Laboratory data

Researchers measured TaCoSn (F-43m, subtracted, 300 K) and found that its thermal conductivity is 5.7 W/(m K). When SrCd2Sb2 (P-3m1, polycrystal, subtracted, 300 K) is measured, the thermal conductivity is 2 W/(m K).